For CsPbBr0.3Cl2.7, the band gap is around 2.86 eV.

Nb2CCl2 is a metallic conductor, and has no band gap.

The conduction band of CrCl3 lies approximately 3.0 eV above its valence band.

Pb2VO2(SeO3)2Cl has a band gap of 2.41 eV.